It takes around 1.78 eV to lift an electron across the gap of Cu3YS3.

YSi3Ni is metallic, so its gap is 0 eV.

Ba3Y4O9 is an insulator whose gap is around 5.59 eV.

Consider YBa2Cu3O6, which has a gap of around 1.7 eV.

YB2C2 is metallic, so its gap is 0 eV.

What is the gap of Re3Si5Y2? It has none, as it is a metal.